Values from experiment

formula	value (measured) [muB per Co atom]
Mn2GaCo (F-43m, film, 295 K): Spin moment of Co (positive is parallel to the net magnetisation) at room temperature in a Mn2CoGa (001) film under small biaxial tensile strain (out-of-plane lattice parameter 5.81 Å against 5.86 Å in bulk)	0.98
Fe5SiB2 (I4/mcm, polycrystal, 5 K): Apparent ordered moment per Co atom in Fe4CoSiB2 (one Fe in five replaced by Co), inferred from the measured 20% fall in saturation magnetization at 5 K on the assumption that the mean Fe moment stays as in Fe5SiB2; not a site-resolved measurement	0